Cu3NaSn2O6 is a semiconductor with a bandgap of 2.2 eV. $E_g$(Cu2ZnSiTe4) = 1.47 eV.